TmInCo4 (F-43m, powder, 300 K) | experimental | unit cell a = 7.056 Å
Ho (P63/mmc) | experimental | unit cell a = 3.577 Å, c = 5.616 Å
BiTe (P-3m1) | experimental | unit cell c = 24 Å
Ba2CaCr2CuF14 (C2/c) | experimental | unit cell 13.40 Å³ per atom
BaUTiO6 (P21/c) | experimental | unit cell 15.32 Å³ per atom
TiHg (P4/mmm) | experimental | unit cell a = 3.009 Å, c = 4.041 Å, 18.29 Å³ per atom
NbP (I41md) | experimental | unit cell a = 3.331 Å, c = 11.365 Å
H3C2O2 (P21/c, 323 K) | experimental | unit cell 10.07 Å³ per atom